| Material | Eg (eV) |
|---|---|
| CsSnBr0.99Cl2.01 | 2.42 |
| Cs2SnCl5.11Br0.89 | 4.42 |
| BaBiClO₂ | 3.71 |
| NbS₂Cl₂ | 1.89 |
| Cs2SnBr4.25Cl1.75 | 3.33 |
| Hg₂Cl₂ | 3.5 |